Measured properties

Experiments find that C9H9ClO3 (P21, 122 K) has a unit cell of 10.29 Å³ per atom.
Experiment gives C2H4O2SSe (Pc, 173 K) a unit cell of a = 5.62 Å, b = 5.429 Å.
Experiment gives ZnH7C3NO6 (P63, 120 K) a unit cell of a = 12.595 Å, c = 8.209 Å, 10.44 Å³ per atom.
Experiments find that BaTi0.9Sc0.1O2.97 (P63/mmc, 6-layer polytype, 295 K) has a unit cell of a = 5.752 Å, c = 14.068 Å.
Experiment gives Fe2.992O4 (Fd-3m, 295 K) a unit cell of a = 8.398 Å.
Experiment gives C6H4S4 (P21/c, 295 K) a unit cell of a = 7.364 Å, b = 4.023 Å, c = 13.922 Å.
Experiment gives EuClO (P4/nmm) a unit cell of a = 3.965 Å, c = 6.695 Å.
Experiments find that SnSb2Te4 (R-3m, powder, rhombohedral septuple-layer, hexagonal setting) has a unit cell of c = 41.629 Å.
Experiment gives MgAg (Pm-3m, 295 K) a unit cell of a = 3.313 Å.
Experiment gives CsHoS2 (P63/mmc) a unit cell of c = 15.995 Å.
Experiments find that ScB12 (Fm-3m) has a unit cell of a = 7.402 Å, 7.80 Å³ per atom.
Experiment gives La2Ni5B4 (C2/m) a unit cell of 13.41 Å³ per atom.
Experiments find that MgSO4 (Cmcm, powder, 4.2 K) has a unit cell of a = 5.169 Å, b = 7.868 Å, c = 6.467 Å.
Experiments find that LiEu2H3O (I4/mmm, K2NiF4-type tetragonal) has a unit cell of a = 3.7 Å, c = 13.173 Å.
Experiments find that Pd0.873Ni0.127 (Fm-3m, film) has a unit cell of a = 3.83 Å.
Experiments find that HfGa3 (I4/mmm, polycrystal) has a unit cell of a = 3.878 Å, c = 9.017 Å.